Values from experiment

Measurements on SmCuTeS (Pbca, 153 K) yield a unit cell of a = 7.519 Å, b = 12.637 Å, c = 7.529 Å.